The band gap is 0 eV for P3Pd7, 2.58 eV for LiFeP2O7, 1.4 eV for PdPS, 1.46 eV for BaCd2P2, 0 eV for LaRu2P2 and 1.23 eV for Eu(CdP)2.